Sr0.8Ba1.2CoO2Cu2S2 (I4/mmm, 298 K) | experimental | unit cell a = 4.04 Å, c = 18.402 Å
NdOs4P12 (Im-3) | experimental | unit cell a = 8.064 Å
Ce3InFeS7 (P63, 173 K) | experimental | unit cell a = 10.028 Å, c = 6.272 Å, 22.76 Å³ per atom
K3ReC4N4O2 (P-1) | experimental | unit cell 19.21 Å³ per atom
C19H14F6N2 (P-1, 90 K) | experimental | unit cell a = 8.858 Å, b = 9.351 Å, c = 11.404 Å
Nb3SiTe6 (Pnma) | experimental | unit cell a = 6.353 Å, b = 13.938 Å, c = 11.507 Å, 25.47 Å³ per atom
YMn0.24Ge2 (Cmcm) | experimental | unit cell a = 4.1 Å, b = 15.86 Å, c = 3.99 Å
KOsF6 (R-3, powder) | experimental | unit cell c = 7.487 Å
Ca2V2O7 (P-1) | experimental | unit cell a = 6.667 Å, b = 6.92 Å, c = 7.016 Å
Sc0.93V0.07N0.87O0.11 (Fm-3m, along c) | experimental | unit cell a = 4.512 Å
Cs2AgSbCl6 (Fm-3m, powder) | experimental | unit cell a = 10.701 Å
H14PtC6N2Cl4O2 (P21/c, 120 K) | experimental | unit cell 10.94 Å³ per atom
RbSnI3 (Pnma) | experimental | unit cell a = 10.184 Å, b = 4.747 Å, c = 17.309 Å, 41.84 Å³ per atom
Rb1.5Gd2Cu2.5Se5 (Pnnm, 153 K) | experimental | unit cell a = 16.243 Å, b = 16.449 Å, c = 4.098 Å
FeSb2S4 (Pnma) | experimental | unit cell a = 11.401 Å, b = 3.758 Å, c = 14.148 Å, 21.65 Å³ per atom
Sr3GaAs3 (Pnma, 200 K) | experimental | unit cell c = 6.503 Å
Ba2YOsO6 (Fm-3m, powder, 295 K) | experimental | unit cell a = 8.356 Å
Sr5CaPd6As6 (P63/mmc, 295 K) | experimental | unit cell a = 4.238 Å, c = 8.981 Å
MoTe2 (P21/m, 1T' monoclinic) | experimental | unit cell a = 6.339 Å, b = 3.466 Å, c = 13.844 Å
La2O2Fe2OS2 (I4/mmm, powder, anti-Sr2MnO2Mn2Sb2 type, tetragonal, 1.8 K) | experimental | unit cell a = 4.035 Å, c = 17.824 Å
Cu2Si2Pb7S4O26 (C2/m) | experimental | unit cell 13.41 Å³ per atom
Na3ScF6 (P21/c) | experimental | unit cell a = 5.595 Å
K3SbS4 (Cmc21, powder, 295 K) | experimental | unit cell a = 10.731 Å, b = 11.279 Å, c = 7.709 Å
Bi2PdPt (P63/mmc, hexagonal NiAs type, Pd and Pt randomly sharing one site, 300 K) | experimental | unit cell a = 4.294 Å, c = 5.567 Å
LiBH8C4OF4 (P21/c, 110 K) | experimental | unit cell 9.82 Å³ per atom
Au3F8 (P21/c, powder) | experimental | unit cell a = 5.203 Å
BaCu2S2 (I4/mmm, film) | experimental | unit cell a = 3.907 Å, c = 12.648 Å
Ti5.061Ge2.356Al0.583 (P63/mcm) | experimental | unit cell a = 7.576 Å, c = 5.235 Å
FeH16C6N4O2 (P21/c, 295 K) | experimental | unit cell 9.72 Å³ per atom
CuCO5N3H7 (Pnma, 150 K) | experimental | unit cell a = 7.366 Å, b = 7.177 Å, c = 12.342 Å, 9.59 Å³ per atom
Mn2PHO3F2 (Pnma, 100 K) | experimental | unit cell a = 7.561 Å, b = 10.234 Å, c = 5.516 Å, 11.86 Å³ per atom
La2SiO5 (P21/c, powder, monoclinic X1, P21/c setting, 298 K) | experimental | unit cell a = 9.332 Å, b = 7.509 Å, c = 7.033 Å